## La3Cd2As6 (C2/m, monoclinic Cd-vacancy-ordered superstructure, 293 K)
Lab-measured results
unit cell: a = 21.732 Å, b = 4.093 Å, c = 12.323 Å

## Pd2Mo3N (P4132, powder)
Lab-measured results
unit cell: a = 6.818 Å

## Li0.85Mn0.075TaO3 (R3c, 298 K)
Lab-measured results
unit cell: a = 5.171 Å, c = 13.766 Å

## TlSe (I4/mcm)
Lab-measured results
unit cell: a = 8.03 Å, c = 7.014 Å

## Na5Tm(WO4)4 (I41/a, 300 K)
Lab-measured results
unit cell: a = 11.4 Å, c = 11.299 Å

## C5H12O8N8 (I-4, 293 K)
Lab-measured results
unit cell: a = 9.654 Å, c = 6.328 Å, 8.94 Å³ per atom

## Ir0.85Re0.15 (Fm-3m)
Lab-measured results
unit cell: a = 3.847 Å

## CoH2SO5 (C2/c)
Lab-measured results
unit cell: 9.82 Å³ per atom

## C3H7O2N (P212121, 286 K)
Lab-measured results
unit cell: a = 6.8 Å, b = 7.921 Å, c = 8.587 Å, 8.89 Å³ per atom

## Er26Ru8In9 (P4/mbm, polycrystal)
Lab-measured results
unit cell: c = 15.952 Å

## K3ZnNCl4O3 (Pnma, 293 K)
Lab-measured results
unit cell: a = 9.256 Å, b = 9.726 Å, c = 12.073 Å, 22.64 Å³ per atom

## NaGa4 (I4/mmm)
Lab-measured results
unit cell: a = 4.223 Å, c = 11.19 Å, 19.96 Å³ per atom

## NaPb3 (Pm-3m)
Lab-measured results
unit cell: a = 4.873 Å, 28.93 Å³ per atom

## LaScO3 (Pnma, 295 K)
Lab-measured results
unit cell: a = 5.794 Å, b = 8.095 Å, c = 5.678 Å

## Sm3OsO7 (Cmcm)
Lab-measured results
unit cell: a = 10.763 Å, b = 7.377 Å, c = 7.456 Å, 13.45 Å³ per atom

## NdRhIn5 (P4/mmm, tetragonal HoCoGa5 type, 300 K)
Lab-measured results
unit cell: a = 4.63 Å, c = 7.502 Å

## Pr3Si2S8Br (C2/c)
Lab-measured results
unit cell: 23.20 Å³ per atom

## NaCr3O8 (C2/m, powder)
Lab-measured results
unit cell: a = 8.496 Å, b = 5.476 Å, c = 6.799 Å

## EuS (Fm-3m, ceramic, rock salt (NaCl type))
Lab-measured results
unit cell: a = 5.969 Å

## TiGa0.3Si1.7 (Cmcm)
Lab-measured results
unit cell: a = 3.584 Å, b = 13.606 Å, c = 3.584 Å

## PrB5IO11 (P21/c, 100 K)
Lab-measured results
unit cell: 14.82 Å³ per atom

## C10H10Br2HgN6O2 (P-1, 298 K)
Lab-measured results
unit cell: 12.17 Å³ per atom

## EuMgSi (Pnma, powder)
Lab-measured results
unit cell: a = 7.695 Å, b = 4.55 Å, c = 8.369 Å

## UH2O4 (Pbca)
Lab-measured results
unit cell: a = 5.644 Å, b = 6.287 Å, c = 9.937 Å, 12.59 Å³ per atom